Molybdenum digermanide (MoGe₂) is a metal, with no forbidden gap. For CoGeTe, the forbidden gap is 0.6 eV. YFe₂Ge₂ has no forbidden gap: it is a metal. Yb₃In₃Ge₂Au is metallic, so its forbidden gap is 0 eV. Ca₃Al₂Ge₃O₁₂ is an insulator. Its forbidden gap is 6.0 eV. La₂Rh₃Ge₅ has a forbidden gap of 0 eV. It is a metal. Take the forbidden gap of GeS0.79Se0.21 to be around 1.49 eV. K₃GeS₃(OH)(H₂O) is a wide-gap material whose forbidden gap is 3.7 eV. HfGe is a metal, with no forbidden gap. With a forbidden gap of 2.38 eV, TlInGe₂Se₆ is a semiconductor.